[experimental] Pb0.8Sn0.2S (Pnma, diffuse reflectance, 295 K): band gap = 1.2 eV